Table 5. Bandgap of some solids
Material	E_g (eV)
Na₂MnGe₂Se₆	1.93
Cs₂SnP₂Se₆	2.06
TlInSe₂	1.21
Pd₃Bi₂Se₂	0